Band gap
- Rh5Y: 0 eV
- YVO3: 1.7 eV
- YRu2B2C: 0 eV
- yttrium mononitride: 1.5 eV